CsAgCl₂ is characterized by a band gap of around 4.17 eV.

Cs₂TiBr₂I₄ possesses a band gap of 1.04 eV.